Laboratory data

According to lab measurements, C14H24N2O4 (P21/c, 180 K) has a unit cell of a = 13.245 Å, b = 5.402 Å, c = 11.996 Å.
In the laboratory, Al2SiO5 (P-1) shows a unit cell of 8.97 Å³ per atom.
In the laboratory, HoHg (Pm-3m) shows a unit cell of a = 3.646 Å, 24.23 Å³ per atom.
In the laboratory, Cu2H9C2N3O6 (P21/c, 150 K) shows a unit cell of 9.22 Å³ per atom.